Forbidden gap
- NaAg2: 0 eV
- NaSbSe2: 1.3 eV
- sodium bromide (NaBr): 7.5 eV
- Cs2NaYI6: 3.65 eV
- sodium metabismuthate: 2.6 eV
- sodium manganese phosphate: 5.18 eV
- NaSc(SeO3)2: 5.5 eV
- NaSnAs: 0.65 eV
- NaMo6S8: 0 eV
- NaIn5S8: 2.4 eV